Table 7. Band gap of some solids
Material	$E_g$ (eV)
Sr2YTaO6	4.7
LiNb0.55Ta0.45O3	3.97
LiNb0.3Ta0.7O3	4.09
NiTa2	0